Band gap
- HoNi₂B₂C: 0 eV
- HoMnO₃: 1.35 eV
- Ho: 0 eV
- LiI: 6.1 eV